| compound | thermal conductivity [W/(m K)], measured |
|---|---|
| YVO4 (I41/amd, along c, 295 K) | 12.1 |
| Cd0.93Zn0.07Te (F-43m, 295 K) | 3.374 |
| CuP2 (P21/c, along a, subtracted, 300 K) | 3.57 |
| CsPbBr3 (Pnma, 295 K) | 0.46 |
| AgGaS2 (I-42d, in the basal plane, 300 K) | 1.5 |
| Ca0.4045Sr0.3364Ba0.2591F2 (Fm-3m, 300 K) | 1.58 |
| Te (P3221, in the basal plane, 300 K) | 1.96 |
| LiBr (Fm-3m, 300 K) | 1.83 |
| Er2SiO5 (C2/c, polycrystal, 295 K) | 2.7 |
| Cu0.2Ag0.8InTe2 (I-42d, subtracted, 295 K) | 1.28 |
| Se (P3121, in the basal plane, 300 K) | 1.3 |
| SnTe0.3Se0.7 (Pnma, subtracted, 295 K) | 0.72 |
| Gd3Ga5O12 (Ia-3d, 295 K) | 7.05 |
| Al0.17Ga0.83N (P63mc, film, 65 nm, 295 K) | 9.7 |
| BaSnO3 (Pm-3m, film, 300 nm, 295 K) | 8 |
| WS2 (P63/mmc, in the basal plane, 295 K) | 124 |
| Pb0.3Sn0.7Te0.6Se0.4 (Fm-3m, subtracted, 295 K) | 0.6 |
| BaTiS3 (P63/mmc, in the basal plane, 295 K) | 0.38 |
| SrZnSb2 (Pnma, polycrystal, subtracted, 295 K) | 1.2 |
| TlSe (I4/mcm, subtracted, 295 K) | 0.62 |
| Y3Al5O12 (Ia-3d, 295 K) | 10.3 |
| Yb2Si2O7 (C2/m, polycrystal, 295 K) | 5.5 |
| Gd3Al5O12 (Ia-3d, 300 K) | 9.8 |
| BaTiO3 (P4mm, along c, 295 K) | 2.6 |
| BaBiO3 (C2/m, polycrystal, 300 K) | 1.2 |
| Li3Sb (Fm-3m, polycrystal, 98% dense, subtracted, 300 K) | 2 |
| TlSe (I4/mcm, 300 K) | 0.5 |
| ZnCO3 (R-3c, polycrystal, 308 K) | 3.47 |
| Pb0.3Sn0.7Te0.8Se0.2 (Fm-3m, subtracted, 295 K) | 0.77 |
| SmPO4 (P21/c, polycrystal, 298 K) | 2.87 |
| Y3Al5O12 (Ia-3d, 298 K) | 11.49 |
| CaMoO4 (I41/a, in the basal plane, 295 K) | 3.95 |